Sr2GaSbO6 exhibits a forbidden gap of about 3.83 eV.

For LiGaO2, the forbidden gap is 5.6 eV.

AuGa2 is metallic, so its forbidden gap is 0 eV.

GaLa3 has no forbidden gap: it is a metal.